composition & method & value [GPa] \\
\hline
TaB2 (P6/mmm): Volume compression under pressure, given as the zero-pressure bulk modulus B0 = -V dP/dV (positive: the cell shrinks as pressure rises), from a second-order Birch-Murnaghan fit (B' fixed at 4) to X-ray pressure-volume data on TaB2 formed at 12 and 24 GPa; uncertainty 7 GPa & experiment & 341 \\
MnS2 (Pa-3, powder): Resistance of the cubic cell volume of pyrite-type MnS2 to hydrostatic compression (not uniaxial stress): zero-pressure bulk modulus B = -V dP/dV from a Birch-Murnaghan fit up to 11.7 GPa at room temperature, with B' = 5.1 & experiment & 65.9 \\
TiClO (Pmmn, powder, 300 K): Inverse linear compressibility -dp/dln(a) of the in-plane a axis of TiOCl (3.79 A, across the Ti chains) under hydrostatic pressure, not biaxial strain; zero-pressure value from a fit up to 8 GPa at 300 K, uncertainty 40 GPa; positive means the axis shortens under pressure & experiment & 445 \\
In2Au (Fm-3m): Pressure at which AuIn2 becomes amorphous on compression, after keeping its fluorite structure to 23 GPa with steadily broadening diffraction lines & experiment & 24 \\
TiO2 (P21/c, powder): Approximate pressure at which polycrystalline anatase TiO2 turns into the baddeleyite (P21/c) phase on room-temperature compression; baddeleyite is the high-pressure side. An observed onset, not an equilibrium boundary: on release it goes to the alpha-PbO2 form near 7 GPa & experiment & 13 \\
Mo3Sb7 (Im-3m, tetragonal to cubic Ir3Ge7 type): first-order tetragonal to cubic transition at low temperature, centre of coexistence region & experiment & 10 \\
MgF2 (P42/mnm, 300 K): Isothermal bulk modulus of the high-pressure CaCl2-type (Pnnm) phase of MgF2, extrapolated to zero pressure by an equation-of-state fit with the pressure derivative fixed at 4 (the value itself, not a difference from rutile) & experiment & 82 \\
BiTeI (Pnma, orthorhombic Pnma to tetragonal P4/nmm): structural transition Pnma to P4/nmm & experiment & 18.9 \\
MgGeO3 (R-3): Polyhedral bulk modulus of the MgO6 octahedron in ilmenite-type MgGeO3, -V dP/dV of the octahedral volume (positive: the octahedron shrinks under pressure), below about 10 GPa, by Yamanaka et al. 2005 & experiment & 139 \\
Mn2O3 (Ia-3, powder): Onset pressure of the transition of Mn2O3 from cubic bixbyite (Ia-3) to the orthorhombic Cmcm phase on compression at room temperature, by X-ray diffraction. The two phases coexist from 18.5 to 26.5 GPa, and only Cmcm remains above that & experiment & 18.5 \\
Sn (I41/amd, beta-Sn, body-centred tetragonal, 300 K): beta-Sn to gamma-Sn (bct), upper limit of beta-Sn Raman signal & experiment & 11 \\
AuAgTe4 (P2/c, monoclinic P2/c to monoclinic P2/m): P2/c to P2/m, onset & experiment & 5 \\
MgGeO3 (R-3): Isothermal bulk modulus of the unit cell of ilmenite-type MgGeO3, K = -V dP/dV (positive: the cell volume shrinks under pressure), from single-crystal diffraction below about 10 GPa by Yamanaka et al. 2005 & experiment & 180 \\
MnGe (P213, powder): Pressure at which the ordered Mn moment drops from its high-spin to its low-spin value at low temperature, on compression & experiment & 6 \\
Nb3Sn0.92 (Pm-3n, pseudo-cubic A15 to tetragonal P42/mmc, 10 K): pseudo-cubic to tetragonal P42/mmc & experiment & 3 \\
CuSbS2 (Pnma): Hydrostatic pressure above which single-crystal CuSbS2 transforms reversibly from orthorhombic Pnma to a monoclinic P21 structure & experiment & 11 \\
Xe (Fm-3m): Pressure at which the band gap of xenon closes (insulator to metal), in the hcp phase that has replaced fcc at these pressures, from optical absorption; uncertainty 5 GPa & experiment & 132 \\
CaMn7O12 (R-3, rhombohedral to cubic quadruple perovskite, 300 K): R-3 to Im-3, completion of charge delocalization & experiment & 28 \\
Y2O3 (Ia-3): Pressure at which cubic (C-type) Y2O3 transforms to the monoclinic (B-type) phase on compression at room temperature & experiment & 12 \\
C (Fd-3m): Ambient bulk modulus of carbon in the hexagonal diamond structure (lonsdaleite, P63/mmc): 425 GPa, lower than the 445 GPa quoted for cubic diamond. This is the hexagonal phase's own value, not a difference & experiment & 425 \\
B2Mo (R-3m, powder): Zero-pressure bulk modulus B0 = -V dP/dV of beta-MoB2, from a Birch-Murnaghan fit to the fall of cell volume with pressure (run to 35.5 GPa, with a slight softening reported above 26.6 GPa) & experiment & 299 \\
Nb (Im-3m, powder): Volume compression of bcc Nb under pressure up to 6.4 GPa, as the ambient isothermal bulk modulus K0 = -V dP/dV from a pressure-volume-temperature fit with dK/dP fixed at 4.0; positive means the volume shrinks as pressure rises & experiment & 174 \\
LaRu2P2 (I4/mmm, ThCr2Si2-type tetragonal to collapsed tetragonal, 300 K): tetragonal to collapsed tetragonal transition at 300 K & experiment & 4.6 \\
CoPdO2 (R-3m, 300 K): Resistance of the cell volume to hydrostatic pressure, as the zero-pressure bulk modulus B0 = -V dP/dV (uncertainty 23 GPa), from a third-order Birch-Murnaghan fit of volumes up to 9.9 GPa with B0' = 7, at room temperature & experiment & 193 \\